LuMo₆S₈ is a metallic conductor, and has no band gap.

Li0.9Zn0.1Ge1.9Ga0.1N3 and lithium carbonate (Li₂CO₃) have band gaps of 3.72 and 7.5 eV, respectively.

With a band gap of approximately 3.98 eV, Li₂HfTeO₆ is a wide-gap material.

Take the band gap of Li₄WO₅ to be approximately 4.0 eV.

The accepted value for the band gap of lithium zinc nitride is 1.98 eV.

Going from LiLu(MoO₄)₂ to SrLiAl₃N₄, the band gap rises from 3.58 eV to 4.7 eV.

Take the band gap of trilithium phosphate (Li₃PO₄) to be around 8.0 eV.

The accepted value for the band gap of lithium chloride (LiCl) is about 9.4 eV.